CuLa3GeSe7
Energy gap: 2.0 eV

SrCuSF
Energy gap: 3.1 eV